| Crystal | Eg (eV) |
|---|---|
| PuPt2In7 | 0 |
| LaPtBN | 0 |
| InPt3 | 0 |
| PuPt3 | 0 |
| LaPt3P | 0 |
| Pt0.5Ni0.5 | 0 |